For KTiNbO5, E_g = 3.6 eV.

E_g(Bi12TiO20) = 3.1 eV.

What is the band gap of TiSe2? It is around 0.08 eV.

Ti0.9688V0.0312O2 is a wide-gap material with a band gap of 3.22 eV.